The valence and conduction bands of La3LuSe6 are separated by 1.26 eV. La6Ni6P17 is metallic, so its gap is 0 eV. La7Pd3 is a metal, with no gap. LaBe13 is a metal, with no gap. How wide is the gap in La4FeSb2S10? It's 1.0 eV. The gap in LiLa3SnS7 amounts to 2.4 eV. LaRu2 is a metal, with no gap. Kr exhibits a gap of 11.61 eV. The gap of K4Ce2Ta10O30 (2.3 eV) is narrower than that of K3Li2Nb5O15 (3.2 eV).